SrHgSnS4
Band gap: 2.72 eV

CdAlInS4
Band gap: 3.2 eV

Cu2ZnSnS1.84Se2.16
Band gap: 1.27 eV

K10Zn4Ge4S17
Band gap: 3.34 eV

Mn0.5Cd0.5S
Band gap: 2.24 eV

Li4P2S6
Band gap: 3.74 eV